BaHfN2 is a semiconductor whose band gap is approximately 2.17 eV.

For Hf, the band gap is zero.

HfGe2 has a band gap of 0 eV. It is a metal.

KHfCuSe3 (E_g = 1.3 eV) is a semiconductor.